The bandgap of CsH3(SeO3)2 is around 4.77 eV.

The accepted value for the bandgap of AgBi(PSe3)2 is 1.4 eV.